Reported measurements

compound	value (measured) [A]
SiNi (P213, powder, 300 K): Lattice constant c of NiSi when it takes the orthorhombic Pmmn (distorted CuTi-type, four atoms per cell) structure instead of P213, at ambient pressure	4.701